[lab-measured] SrCrO4 (P21/c, to the scheelite type, by optical absorption, on a single crystal): transition pressure = 8.3 GPa
[lab-measured] GaS (P63/mmc, roughly, by x-ray diffraction, to another stacking of the layers): transition pressure = 2 GPa
[lab-measured] YbVO4 (I41/amd, roughly, to the scheelite type, by optical absorption, on a single crystal): transition pressure = 7.3 GPa
[lab-measured] Cs (Im-3m, to face-centred cubic Cs-II): transition pressure = 2.37 GPa
[lab-measured] Sr2IrO4 (I41/acd, to an orthorhombic Pbca phase, at 300 K, by synchrotron x-ray diffraction, on a powder): transition pressure = 40.6 GPa
[lab-measured] AgInTe2 (I-42d, roughly, to a rock-salt type, possibly slightly distorted, by nuclear magnetic resonance, on a powder): transition pressure = 3 GPa
[lab-measured] ThGeO4 (I41/a, roughly, to a monoclinic structure of the fergusonite type, at room temperature, by x-ray diffraction under pressure, on a powder): transition pressure = 26 GPa
[lab-measured] HfS2 (P-3m1, roughly, by Raman scattering): transition pressure = 11 GPa
[lab-measured] TiClO (Pmmn, to a monoclinic P2₁/m phase, with traces from 7 GPa, at room temperature, by x-ray diffraction, on a powder): transition pressure = 15.4 GPa
[lab-measured] GaAsO4 (P3121, roughly, to a triclinic, nearly orthorhombic phase, at room temperature, by x-ray absorption, on a powder): transition pressure = 9 GPa
[lab-measured] CrVO4 (Cmcm, roughly, to a monoclinic wolframite structure, at room temperature, by x-ray diffraction and Raman spectroscopy, on a powder): transition pressure = 4 GPa
[lab-measured] TiBrO (Pmmn, roughly, at room temperature, by x-ray diffraction, on a powder, to a structure of another, undetermined symmetry): transition pressure = 14 GPa
[lab-measured] Li (Im-3m, roughly, to the fcc structure, by x-ray diffraction, on lithium with a little dissolved palladium): transition pressure = 7.5 GPa
[lab-measured] LaP (Fm-3m, roughly, to a distorted CsCl type): transition pressure = 24 GPa
[lab-measured] ThC2 (C2/c, roughly, to a C2/m structure, complete by 11.66 GPa, at 300 K, by synchrotron x-ray diffraction, on a polycrystal): transition pressure = 9.02 GPa
[lab-measured] Cd2Re2O7 (Fd-3m, to a rhombohedral phase, at room temperature): transition pressure = 14 GPa
[lab-measured] CoPS3 (C2/m, roughly, to a trigonal P-3 structure, at room temperature, by x-ray diffraction and Raman scattering, on a single crystal): transition pressure = 7 GPa
[lab-measured] BaWO4 (I41/a, to the monoclinic fergusonite structure, at room temperature, by x-ray diffraction, on a powder): transition pressure = 7.1 GPa
[lab-measured] PbWO4 (I41/a, to the monoclinic fergusonite structure, at room temperature, by x-ray diffraction, on a powder): transition pressure = 9.1 GPa
[lab-measured] PdS (P42/m, roughly, to a metallic phase, at the onset of coexistence, at room temperature, by x-ray diffraction and Raman scattering, on a polycrystal): transition pressure = 19.5 GPa